Energy gap
- Co3In2S2: 0 eV
- Y2Co17: 0 eV
- Co(IO3)2: 3.7 eV
- Ti2Co: 0 eV